What is the gap of Bi0.6Dy0.4VO4? It is 2.62 eV.

KBiP2S6 ($E_g$ = 2.3 eV) is a semiconductor.